composition	band gap (experimental) [eV]
C (Fd-3m, diamond)	5.47